compound & method & value [x 10^-4 (relative volume change)] \\
\hline
Fe (Im-3m): Spontaneous volume magnetostriction of bcc Fe, (V ferromagnetic - V paramagnetic)/V paramagnetic, positive when ferromagnetic order expands the crystal; Richter and Lotter's value (published values disagree in size and sign) & experiment & 4 \\